CsCdBr3
Band gap: 4.1 eV

Te2Br
Band gap: 0.6 eV

PbBr2
Band gap: 4.23 eV

Mo6S3Br6
Band gap: 1.64 eV